Mg(SbO3)2
Bandgap: 4.05 eV

MgAl
Bandgap: 0 eV

lithium magnesium nitride (LiMgN)
Bandgap: 3.3 eV

InMg3
Bandgap: 0 eV

Li4MgGe2S7
Bandgap: 4.12 eV

magnesium silicide
Bandgap: 0.78 eV

Cd3Mg
Bandgap: 0 eV

dimagnesium cobalt pentahydride
Bandgap: 2.0 eV

HgMg
Bandgap: 0 eV

MgSn(OH)6
Bandgap: 4.09 eV